NaEr(MoO4)2 is a wide-gap material whose forbidden gap is about 3.69 eV. NaIn0.9Fe0.1O2 is a semiconductor with a forbidden gap of about 2.8 eV. Na0.2K0.8AsSe2 (Eg = 2.07 eV) is a semiconductor. Take the forbidden gap of NaHfCuS3 to be 1.5 eV.